Values from experiment

| compound | magnetic order, measured |
|---|---|
| Co3Lu (R-3m) | ferromagnetic |
| Sr2CuTeO6 (I4/m, in a Néel pattern, by neutron diffraction, at low temperature) | antiferromagnetic |